Going from CaV2O4 to BaTi2O5, the gap rises from 0.07 eV to 3.4 eV. MoH2Te2O8 exhibits a gap of 3.39 eV. The gap in Na2IrO3 amounts to 0.42 eV.